| Compound | Eg (eV) |
|---|---|
| NpBe₁₃ | 0 |
| NpIr₂ | 0 |
| Pu₂TeO₂ | 0.65 |
| CaLa₂Ti₃O₁₀ | 3.4 |
| Sm₄Se₃O₄ | 1.9 |
| Ag₂Mo₂O₇ | 2.63 |